Re₇B₃ is a metallic conductor, and has no band gap.

The band gap of TaReSi is 0 eV, as it is metallic.

For rhenium sulfide selenide (ReSeS), $E_g$ = 1.39 eV.

Re₂B is a metallic conductor, and has no band gap.

Rubidium hydride has a 4.91 eV band gap.

Rb₃Bi₂Br₉ is known to have a band gap of 2.62 eV.